{"formula": "Cs2SnI6 (Fm-3m, nanostructure)", "source": "measured", "unit cell": "a = 11.679 Å"}
{"formula": "Li2V6O13 (C2/m, 293 K)", "source": "measured", "unit cell": "11.09 Å³ per atom"}
{"formula": "Ca1.017Mg0.916Fe0.070Mn0.006Zn0.001Si0.995O4 (Pnma, 298 K)", "source": "measured", "unit cell": "a = 11.109 Å"}
{"formula": "NdMgSn (I4/mmm, powder)", "source": "measured", "unit cell": "a = 4.472 Å, c = 16.146 Å"}
{"formula": "Tl2Mo6Se6 (P63/m, hexagonal quasi-1D chain structure)", "source": "measured", "unit cell": "a = 8.934 Å, c = 4.494 Å"}
{"formula": "H4C6BrClO (I41/a, 150 K)", "source": "measured", "unit cell": "a = 26.419 Å, c = 3.882 Å, 13.03 Å³ per atom"}
{"formula": "Ti3Ni3O (Fd-3m)", "source": "measured", "unit cell": "a = 11.18 Å, 12.48 Å³ per atom"}
{"formula": "TiSnSb (Fddd)", "source": "measured", "unit cell": "a = 5.489 Å, b = 9.845 Å, c = 19.151 Å, 21.56 Å³ per atom"}
{"formula": "K2B3SbO8 (P21/c, 293 K)", "source": "measured", "unit cell": "12.45 Å³ per atom"}
{"formula": "C6H5O4N2F (Pc, 298 K)", "source": "measured", "unit cell": "10.93 Å³ per atom"}
{"formula": "C7H6ClN5Zn (Cc, 296 K)", "source": "measured", "unit cell": "11.95 Å³ per atom"}
{"formula": "InSb0.974N0.026 (F-43m)", "source": "measured", "unit cell": "a = 6.451 Å"}
{"formula": "CuF2 (P21/c)", "source": "measured", "unit cell": "11.45 Å³ per atom"}
{"formula": "CaS (Fm-3m, film)", "source": "measured", "unit cell": "a = 5.699 Å"}
{"formula": "Bi0.86Sb0.14 (R-3m)", "source": "measured", "unit cell": "a = 4.529 Å, c = 11.824 Å"}
{"formula": "BaCeC2O6F (R3m)", "source": "measured", "unit cell": "a = 5.07 Å, c = 38.408 Å, 12.95 Å³ per atom"}
{"formula": "NdTe (Fm-3m)", "source": "measured", "unit cell": "a = 6.249 Å, 30.50 Å³ per atom"}
{"formula": "LaTe3 (Cmcm)", "source": "measured", "unit cell": "b = 26.27 Å"}
{"formula": "NaU2B10O24 (P32, 293 K)", "source": "measured", "unit cell": "a = 6.433 Å, c = 35.586 Å, 11.49 Å³ per atom"}
{"formula": "C7H7N5O3 (P-1, 295 K)", "source": "measured", "unit cell": "8.72 Å³ per atom"}
{"formula": "Mn3ZnN (Pm-3m)", "source": "measured", "unit cell": "a = 3.902 Å, 11.88 Å³ per atom"}
{"formula": "CuH16C6N6O12 (P21/c, 170 K)", "source": "measured", "unit cell": "9.03 Å³ per atom"}
{"formula": "Ba2Co(BO2)6 (R-3)", "source": "measured", "unit cell": "a = 7.072 Å, c = 16.738 Å"}
{"formula": "RhSe (P63/mmc)", "source": "measured", "unit cell": "a = 3.65 Å, c = 5.53 Å, 15.95 Å³ per atom"}